InAs0.76P0.24 has a bandgap of 0.61 eV.

The bandgap of AgIn2 is 0 eV, as it is metallic.

How wide is the bandgap in CdIn2Se4 (α)? It's 1.51 eV.

Take the bandgap of InS to be about 1.9 eV.

Co3In2S2 is metallic, so its bandgap is 0 eV.

The bandgap of KInSn2S6 is 2.17 eV.

CePt2In7 has no bandgap: it is a metal.

Another example is HgIn2S4, with a bandgap of about 2.0 eV.

The accepted value for the bandgap of Ga1.4In0.6O3 is approximately 3.98 eV.

La4InSbS9 has a 2.07 eV bandgap.